The bandgap of Co2GeO4 is 3.16 eV. GeZr3 has no bandgap: it is a metal. It takes 2.0 eV to lift an electron across the bandgap of Tl2Ge2Se5. The bandgap of FeGeU is 0 eV, as it is metallic. For BaGe7P12, the bandgap is 1.6 eV. Another example is Cu1.95Zn1.00Ge0.37Si0.64Se4, with a bandgap of 1.78 eV.